Ga0.51In0.49P has a 1.9 eV gap. $E_g$(Ga0.832In0.168As0.134Sb0.866) = 0.56 eV. For AuIn, the gap is zero. For Li₂In₂SiS₆, $E_g$ = 3.61 eV.